Band-gap energy
- CsTl0.9Cl3: 2.5 eV
- Tl7Sb2: 0 eV